Forbidden gap
- BaCo₂As₂: 0 eV
- CsFe₂As₂: 0 eV
- OsAsS: 1.3 eV
- As0.7P0.3: 0.28 eV
- CrAsRh: 0 eV
- Zr₃Au: 0 eV
- Ce₃Sb₄Au₃: 0.07 eV
- In₂Au: 0 eV
- gold diantimonide: 0 eV
- Au₂Bi: 0 eV